Table 7. Band gap of some solids
Material	Eg (eV)
Ag6PS5Br	1.95
LaBr3	5.3